| composition | unit cell, experimental |
|---|---|
| PrLuSe3 (Cmcm, 193 K) | a = 4.005 Å, b = 12.996 Å, c = 9.865 Å, 25.67 Å³ per atom |